Gap
- U₃Ni₃Sn₄: 0 eV
- UPd₂Ga: 0 eV